Values from experiment

Task: give the experimental result for Mg (P63/mmc, polycrystal, 295 K).
Answer: transverse speed of sound 3.05 km/s